Experimental results

Measurements on Ni(TePd)2 (Ibam, powder) yield a unit cell of a = 6.311 Å, b = 11.247 Å, c = 5.167 Å.
By experiment, one obtains for H7NF4 (R3c) a unit cell of a = 7.721 Å, c = 12.212 Å, 8.76 Å³ per atom.
By experiment, one obtains for Cu2SO4 (Fddd) a unit cell of c = 13.96 Å.
Measurements on Li1.36Ni0.79N (P6/mmm) yield a unit cell of a = 3.77 Å, c = 3.527 Å.
Measurements on Sc3GaC (Pm-3m, powder) yield a unit cell of a = 4.47 Å.
By experiment, one obtains for Na5YMo4O16 (I41/a, 293 K) a unit cell of a = 11.374 Å, c = 11.44 Å, 14.23 Å³ per atom.
By experiment, one obtains for Rb2In3 (I4/mmm) a unit cell of a = 6.873 Å.
By experiment, one obtains for La2Br5 (P21/m) a unit cell of 32.13 Å³ per atom.
Measurements on RbSn (I41/acd, 295 K) yield a unit cell of a = 11.757 Å, c = 19.215 Å, 41.50 Å³ per atom.
By experiment, one obtains for C16H12F16I2N2 (P-1, 200 K) a unit cell of a = 5.401 Å, b = 7.214 Å, c = 16.065 Å.
By experiment, one obtains for YCuIn0.63Al0.37 (P-62m) a unit cell of c = 3.905 Å.
By experiment, one obtains for Bi2Rh (P21/c) a unit cell of a = 6.921 Å, b = 6.795 Å, c = 6.961 Å.
By experiment, one obtains for KMnF4 (P21/c, powder, 291 K) a unit cell of c = 7.706 Å.
By experiment, one obtains for LaRu2 (Fd-3m) a unit cell of a = 7.702 Å.
Measurements on C2H2Br (P21/c, 173 K) yield a unit cell of 13.40 Å³ per atom.
By experiment, one obtains for TbTaO4 (P2/c, powder, 300 K) a unit cell of c = 5.336 Å.
By experiment, one obtains for C3H7O2N (P212121, 60 K) a unit cell of a = 5.806 Å, b = 5.94 Å, c = 12.274 Å, 8.14 Å³ per atom.
Measurements on Sr2CuWO6 (I4/m, powder) yield a unit cell of a = 5.428 Å, c = 8.413 Å.
By experiment, one obtains for Na5V2P3O15 (Cm) a unit cell of 12.98 Å³ per atom.
Measurements on C8H22N2O20 (P-1, 100 K) yield a unit cell of a = 6.237 Å, b = 7.194 Å, c = 10.475 Å.
By experiment, one obtains for BaIn2Ir (Cmcm) a unit cell of a = 4.433 Å, b = 11.513 Å, c = 8.06 Å, 25.71 Å³ per atom.
By experiment, one obtains for V0.4Cr1.6S3 (R-3, 295 K) a unit cell of a = 5.919 Å, c = 16.742 Å.
By experiment, one obtains for H3C3NO (Pna21, 100 K) a unit cell of a = 13.467 Å, b = 11.722 Å, c = 3.737 Å, 9.22 Å³ per atom.
By experiment, one obtains for CeScSi (I4/mmm) a unit cell of a = 4.3 Å, c = 15.8 Å.
Measurements on Al9Fe2Si4HO24 (C2/m) yield a unit cell of 9.09 Å³ per atom.
By experiment, one obtains for Pr(BO2)3 (C2/c) a unit cell of c = 6.412 Å.
Measurements on SrLa2Al2O7 (I4/mmm) yield a unit cell of a = 3.77 Å, c = 20.2 Å.
Measurements on EuPSe3 (P21/c) yield a unit cell of b = 7.793 Å.
By experiment, one obtains for Sn2H3CPO3Cl2 (P-1, 293 K) a unit cell of 16.33 Å³ per atom.
By experiment, one obtains for C3H3Cl (P-1, 262 K) a unit cell of 11.35 Å³ per atom.
Measurements on H5C6SeCl3 (P-1, 203 K) yield a unit cell of 13.81 Å³ per atom.
By experiment, one obtains for GdOF (R-3m, powder) a unit cell of a = 3.865 Å, c = 19.258 Å.